UB2 is a metallic conductor, and has no gap.

URu4B4 is a metal (E_g = 0 eV).

AlPtU is a metallic conductor, and has no gap.

Take the gap of CeTmS3 to be 1.3 eV.